Some typical values of the band gap are 0 eV for KC6, 0 eV for thorium dicarbide, 8.0 eV for benzene (C6H6) and 2.58 eV for C16H22Br6F2N2Sn.